Laboratory data

- MnS (Fm-3m, by neutron diffraction): Néel temperature (experimental) 150 K
- Cu6Gd (Pnma, from susceptibility and magnetisation, on a single crystal): Néel temperature (experimental) 16 K
- YMn6Sn6 (P6/mmm, by neutron diffraction, on a single crystal): Néel temperature (experimental) 345 K
- Cu4MnSn (F-43m): Néel temperature (experimental) 110 K